Ca2BN2Cl is characterized by a bandgap of around 3.99 eV. LiAlB14 has a bandgap of approximately 1.82 eV.